Band gap
- Ba₂BiInSe₅: 1.4 eV
- Ba1.764H2.529I: 3.1 eV
- Ag₂BaSnSe₄: 1.42 eV
- BaZrN₂: 1.97 eV